Fe2As
Bandgap: 0 eV

LaFe0.5Mo0.5O3
Bandgap: 2.03 eV

Y2FeC4
Bandgap: 0 eV

Cu2FeSnS4
Bandgap: 1.5 eV

CeFe2Al10
Bandgap: 0.06 eV

FeCo
Bandgap: 0 eV